Na0.75Cu0.25In5S8 possesses a bandgap of 1.85 eV. How wide is the bandgap in sodium metatantalate (NaTaO3)? It's approximately 4.0 eV.